MgSnN2 is a semiconductor. Its band gap is approximately 2.3 eV.

Nb3Al2N has a band gap of 0 eV. It is a metal.

Sr2Si5N8 is a wide-gap material. Its band gap is 4.68 eV.

What is the band gap of CsTaN2? It is 2.2 eV.

CaNbO2N exhibits a band gap of approximately 2.0 eV.

Hf3N4 is a semiconductor with a band gap of 1.8 eV.